The band gap is 0.41 eV for lead(II) sulfide, 1.79 eV for SnS1.62Se0.38, 1.94 eV for SrNdCuS3, 3.7 eV for K2Zn3S4, 4.1 eV for Sr3GeOS4 and 2.0 eV for manganese disulfide (MnS2).